Values from experiment

By experiment, one obtains for Si (Fd-3m) an exciton binding of 0.0147 eV.
Measurements on AlN (P63mc, for the Γ₅ exciton, at 10 K, by cathodoluminescence, on a homoepitaxial film) yield an exciton binding of 0.057 eV.
Measurements on AgGaS2 (I-42d, roughly) yield an exciton binding of 0.026 eV.